Reported measurements

formula, source, value [eV]
"ZnO (P63mc, film): Energy of the localized level of S substituting for O in ZnO, measured from the ZnO valence-band maximum (positive means above it, inside the gap), from absorption spectra of dilute ZnO1-xSx films (x from 0.04 to about 0.14)", experimental, 0.3